The band-gap energy is 2.95 eV for Na2Te3Mo3O16, 1.6 eV for KBiFe2O5, 3.85 eV for NiO, 3.34 eV for Pr3WO6Cl3, 1.56 eV for Lu2NiMnO6, 6.69 eV for Y2SiO5, 3.4 eV for CaLa2Ti3O10, 1.28 eV for YMnO3, 1.63 eV for LiBiO3 and 5.06 eV for Na3C3N3O3.